Cs2SnI3.18Br2.82
Band gap: 1.52 eV

Cs2NaY0.997Ce0.003Br6
Band gap: 6.16 eV